| Material | Eg (eV) |
|---|---|
| NaB3P2S10 | 3.42 |
| Na3PS4 | 4.05 |